GaAs0.4P0.6's forbidden gap is 2.1 eV.

Another example is In(PO3)3, with a forbidden gap of 5.6 eV.